For Li2HgGeSe4, the gap is approximately 2.27 eV. Another example is LiMn2O4, with a gap of 1.2 eV. Li3Ge3Se6's gap is 2.08 eV. Li2PtO3 is characterized by a gap of around 2.3 eV. Li0.2Na0.8AsSe2 is a semiconductor. Its gap is around 1.57 eV. Eg(Cs2LiYBr6) = 5.7 eV. LiCu3TiSe4 (Eg = 1.86 eV) is a semiconductor. How wide is the gap in Li3GaP2? It's 2.18 eV. Li3Bi (Eg = 0.7 eV) is a semiconductor. For LiF, the gap is 13.7 eV.